palladium diphosphide (PdP2)
Bandgap: 0.65 eV

HfRuP
Bandgap: 0 eV

InAs0.66P0.34
Bandgap: 0.7 eV

Ni12P5
Bandgap: 0 eV

LiEuPSe4
Bandgap: 2.0 eV

gallium phosphide (GaP)
Bandgap: 2.26 eV